Ta2Ge has a forbidden gap of 0 eV. It is a metal. The forbidden gap in LiGe2N3 amounts to around 4.16 eV. How wide is the forbidden gap in Tl2CdGeSe4? It's 1.71 eV. The forbidden gap of TaGe0.5Si1.5 is 0 eV, as it is metallic. With a forbidden gap of about 1.26 eV, Cu2GeS1.2Se1.8 is a semiconductor. Take the forbidden gap of BaGe7P12 to be 1.6 eV.